For ScGe2, the band gap is zero.

The accepted value for the band gap of Ca3Al2Ge3O12 is approximately 6.0 eV.

RuSi0.5Ge0.5's band gap is 0.2 eV.

Li2MgGeO4 has a band gap of approximately 5.47 eV.